Tl3Y has a gap of 0 eV. It is a metal.

YRuB2 is a metallic conductor, and has no gap.

YZnAsO exhibits a gap of approximately 1.9 eV.

The gap of Y6Si2.5S14 is about 2.4 eV.

Consider YTiO3, which has a gap of around 1.0 eV.

For Re2Y, the gap is zero.

YSi3Ni is metallic, so its gap is 0 eV.

Ir2Y is a metal, with no gap.

Ir2Y3 is a metal (Eg = 0 eV).

With a gap of around 2.26 eV, MgY6Si2S14 is a semiconductor.